Reported measurements

Researchers measured K4ZnAs2 (R-3m, 293 K) and found that its unit cell is a = 5.753 Å, c = 26.866 Å, 36.67 Å³ per atom. When Ti0.99375Cr0.00625O2 (P42/mnm) is measured, the unit cell is c = 2.952 Å. Researchers measured In2Se3 (R-3m) and found that its unit cell is a = 4.05 Å, c = 29.41 Å, 27.85 Å³ per atom. When YbMg2Sb2 (P-3m1) is measured, the unit cell is a = 4.65 Å, c = 7.54 Å, 28.24 Å³ per atom. When Sr0.1Ca0.9RuO3 (Pnma) is measured, the unit cell is a = 5.528 Å, b = 7.687 Å, c = 5.388 Å. Researchers measured SrWO4 (I41/a, powder) and found that its unit cell is a = 5.414 Å, c = 11.93 Å. Researchers measured UGa3 (Pm-3m) and found that its unit cell is a = 4.247 Å, 19.16 Å³ per atom. Researchers measured Ca2InPt2 (C2/c) and found that its unit cell is a = 10.043 Å, b = 5.689 Å, c = 8.131 Å. Researchers measured SrMnSe2O6 (P21/c, 298 K) and found that its unit cell is 15.74 Å³ per atom. Researchers measured Mn2FeO4 (I41/amd, 295 K) and found that its unit cell is a = 5.91 Å, c = 8.91 Å. When Sm2Cu4Sn5 (I4mm) is measured, the unit cell is a = 4.431 Å, c = 25.073 Å, 22.38 Å³ per atom. Researchers measured NaBH6N2 (P21/c, 298 K) and found that its unit cell is 9.18 Å³ per atom. When C14H10 (P21, powder) is measured, the unit cell is a = 8.458 Å, b = 6.164 Å, c = 9.482 Å. Researchers measured PrAl2Zn2 (I4/mmm) and found that its unit cell is a = 4.226 Å, c = 10.995 Å, 19.64 Å³ per atom. When CaI2 (P-3m1) is measured, the unit cell is a = 4.48 Å, c = 6.96 Å. When LiTm2Cl5 (C2/c) is measured, the unit cell is 22.13 Å³ per atom. When C8H2ClIN2S2Se2 (Pc, 293 K) is measured, the unit cell is 17.50 Å³ per atom. Researchers measured Hf0.952Zr0.048Si (Pnma) and found that its unit cell is a = 6.877 Å, b = 3.77 Å, c = 5.22 Å. When MnV2Pb2O8 (P21/m) is measured, the unit cell is 14.99 Å³ per atom. Researchers measured KLaTiO4 (P4/nmm, powder, 298 K) and found that its unit cell is a = 3.842 Å, c = 13.47 Å. Researchers measured TePb2O5 (C2/c) and found that its unit cell is 14.66 Å³ per atom. Researchers measured LiNb0.3Ta0.7O3 (R3c, ferroelectric R3c, hexagonal setting, 300 K) and found that its unit cell is a = 5.151 Å, c = 13.799 Å. When Al2SnCl6O (P21/c) is measured, the unit cell is 27.21 Å³ per atom. When TeO3 (R-3c) is measured, the unit cell is a = 4.896 Å, c = 13.022 Å, 11.27 Å³ per atom.